Mg(ScSe2)2 exhibits an energy gap of 2.3 eV. With an energy gap of around 1.63 eV, CZGSe is a semiconductor. Ytterbium monoselenide (YbSe)'s energy gap is 1.35 eV. How wide is the energy gap in mercury indium selenide (HgIn2Se4)? It's 1.45 eV. Another example is ZnSe0.91Te0.09, with an energy gap of approximately 2.42 eV. KCu4Se3 has no energy gap: it is a metal. How wide is the energy gap in gold monoselenide? It's 0.6 eV. What is the energy gap of Cu3YSe3? It is 0.88 eV. The valence and conduction bands of GaV4Se8 are separated by 0.17 eV. What is the energy gap of HfS0.4Se1.6? It is 1.35 eV.